For BaZr0.96Fe0.04O3, $E_g$ = 3.4 eV.

For Be2SiO4, the band gap is 8.5 eV.

La2MnNiO6 exhibits a band gap of about 1.4 eV.

Nd2SO2 has a 4.28 eV band gap.

V6O13 is known to have a band gap of about 0.12 eV.

KVO3 is a wide-gap material whose band gap is 3.1 eV.